| Material | Band gap (eV) |
|---|---|
| Na₃Sn₂ClF₆ | 3.88 |
| CdSnAs₂ | 0.26 |
| Na₄SnS₄ | 3.25 |
| La₂Sn₂O₇ | 4.5 |